Cu2BaSnSe4 is characterized by a band gap of 1.72 eV.

Cu6GeWSe8 is known to have a band gap of 1.59 eV.

Cu2HgSnS4 and Rb2Gd4Cu4S9 have band gaps of 0.9 and 1.94 eV, respectively.

Cu3BiS3 possesses a band gap of 1.2 eV.

The band gap is 2.2 eV in CuPS3, against 1.2 eV in CuTe2Cl.

Gadolinium cuprate is known to have a band gap of about 1.41 eV.

Cu2GeS1.2Se1.8 is a semiconductor whose band gap is 1.26 eV.

The band gap of Cu1.97Zn0.98Ge0.09Si0.93Se4 is 2.04 eV.